The conduction band of SnS1.62Se0.38 lies about 1.79 eV above its valence band. For Li₂NiSn₃S₈, E_g = 1.35 eV. Ni₃Sn₄ is a metal (E_g = 0 eV). SrSnO₃ has a bandgap of 4.16 eV. K₂Sn₂S₅ is known to have a bandgap of approximately 2.36 eV. Rb2SnBr5.5I0.5 is characterized by a bandgap of approximately 2.29 eV. BaMnSnS₄ possesses a bandgap of approximately 1.9 eV. Sn₃Th is a metal (E_g = 0 eV). The accepted value for the bandgap of CsInSnS₄ is 2.92 eV. Take the bandgap of EuCu₂SnSe₄ to be approximately 1.55 eV.